Measured properties

Measurements on Rb2YGaSi4O12 (C2/c, 293 K) yield a unit cell of 15.22 Å³ per atom.
By experiment, one obtains for Na2CuC2O6 (P21/c, 120 K) a unit cell of 11.52 Å³ per atom.